With a band gap of 4.61 eV, GaTaO4 is a wide-gap material.

The band gap of MnTa3S6 is 0 eV, as it is metallic.

LiNb0.11Ta0.89O3 is a wide-gap material with a band gap of 4.01 eV.

The valence and conduction bands of TaON (P21/c) are separated by about 2.4 eV.

Ta5Si3 is a metal, with no band gap.

What is the band gap of RbLaTa2O7? It is about 3.88 eV.